Table 1. Band gap of some solids
Material	Eg (eV)
Na3InP2	1.37
IrTi	0
Ge2Ir2La	0
Nb3Ir	0
TaIrGe	1.64
LaIrGe3	0
Ge7Ir3	0
CeIrSn	0
Ir6In32S21	1.48
Eu2Ga3Ir	0